SrPbO3 (Pnma, powder, 298 K) by measurement -> unit cell c = 5.858 Å
CuGaSeTe (I-42d, film) by measurement -> unit cell a = 5.836 Å, c = 11.447 Å
MnBiO3 (C2/c, 4.8 K) by measurement -> unit cell a = 9.569 Å, b = 5.602 Å, c = 9.879 Å
GeRh (Pnma) by measurement -> unit cell a = 5.7 Å, b = 3.25 Å, c = 6.48 Å, 15.01 Å³ per atom
Ba2MnMoO6 (Fm-3m, powder, 295 K) by measurement -> unit cell a = 8.168 Å
Mo2SBr2 (Cmcm, 297 K) by measurement -> unit cell a = 17.27 Å, b = 6.58 Å, c = 11.9 Å
Bi1.24Sb0.76Te1.26Se1.74 (R-3m, rhombohedral tetradymite-type, 100 K) by measurement -> unit cell a = 4.151 Å, c = 29.39 Å
Sb3Pd8 (R-3c) by measurement -> unit cell a = 7.615 Å, c = 43.032 Å, 16.37 Å³ per atom
Hg4As2O7 (Pnma) by measurement -> unit cell a = 9.98 Å, b = 12.204 Å, c = 7.237 Å, 16.95 Å³ per atom
Fe2SiO4 (Fd-3m, 296 K) by measurement -> unit cell a = 8.236 Å, 9.98 Å³ per atom
Cu2CdGe0.75Sn0.25Se4 (I-42m, 295 K) by measurement -> unit cell a = 5.758 Å, c = 11.12 Å
ZrV2 (Fd-3m) by measurement -> unit cell a = 7.43 Å, 17.09 Å³ per atom